Consider Cu₇GeSe₅I, which has a band gap of about 1.37 eV. The band gap in Cs₃Cu₂I₅ amounts to around 3.8 eV. With a band gap of 2.71 eV, InI₃ (P21/c) is a semiconductor. The band gap in Rb₂PtI₆ amounts to around 1.33 eV. BaBrI ($E_g$ = 5.58 eV) is an insulator. The band gap in CsI amounts to approximately 6.2 eV.